Laboratory data

Experiment gives NaV2O4 (C2/c, 293 K) a unit cell of 11.58 Å³ per atom.
Experiments find that LaCo0.5Rh0.5O2.25 (I4/mcm, powder, anion-deficient tetragonal perovskite, Co/Rh disordered, 300 K) has a unit cell of a = 5.649 Å, c = 7.337 Å.